The band gap in SnSe0.7Te0.3 amounts to about 0.64 eV. It takes 0.3 eV to lift an electron across the band gap of PbTe0.65Se0.35. Cs2ZnGe3Te8 ($E_g$ = 1.07 eV) is a semiconductor. Ge8Sb2Te11 ($E_g$ = 0.58 eV) is a semiconductor.